BiMn2O5 (Pbam) by measurement -> Néel temperature 39 K
SmAg2Ge2 (I4/mmm, from the heat capacity, on a single crystal) by measurement -> Néel temperature 9.2 K